KSrCO3F is an insulator whose bandgap is 6.36 eV. $E_g$(Li2O) = 8.0 eV.